Q: What saturation moment per atom has been measured for Mn3O4 (I41/amd, spinel)?
A: 0.2643 μB.

Task: give the experimental result for EuCuAs (P63/mmc, hexagonal BeZrSi-type, 2 K).
Answer: saturation moment per atom 2.353 μB

Task: give the experimental result for EuAuSb (P63/mmc, along c, 2 K).
Answer: saturation moment per atom 2.28 μB

Task: give the experimental result for Co2.4Ni0.6Sn2S2 (R-3m, 2 K).
Answer: saturation moment per atom 0.004286 μB

Q: What saturation moment per atom has been measured for Ni0.59Cu0.41 (Fm-3m, film, 21 nm, 2 K)?
A: 0.14 μB.

Task: give the experimental result for Fe0.5Ni0.5 (Fm-3m).
Answer: saturation moment per atom 1.69 μB

Task: give the experimental result for Fe3S4 (Fd-3m, powder, 10 K).
Answer: saturation moment per atom 0.4843 μB

Q: What saturation moment per atom has been measured for YCo4Si (P6/mmm, powder, hexagonal CaCu5-type, 5 K)?
A: 0.4483 μB.

Task: give the experimental result for Fe2O3 (Pna21, nanostructure, 5 K).
Answer: saturation moment per atom 0.09378 μB

Q: What saturation moment per atom has been measured for Mn2InGaNi4 (Fm-3m, 6 K)?
A: 1.034 μB.

Task: give the experimental result for MnAs (P63/mmc, hexagonal NiAs-type, 0 K).
Answer: saturation moment per atom 1.7 μB

Q: What saturation moment per atom has been measured for Co1.9Mn0.1B (I4/mcm, 100 K)?
A: 0.49 μB.

Task: give the experimental result for Y3Co8Sn4 (P63mc, polycrystal, 2 K).
Answer: saturation moment per atom 0.1693 μB

Q: What saturation moment per atom has been measured for CoFeCrGe (F-43m, polycrystal, 1.8 K)?
A: 0.7625 μB.

Q: What saturation moment per atom has been measured for Fe0.65Ni0.35 (Fm-3m)?
A: 1.78 μB.

Task: give the experimental result for Co2MnSn0.5Sb0.5 (Fm-3m, 5 K).
Answer: saturation moment per atom 1.315 μB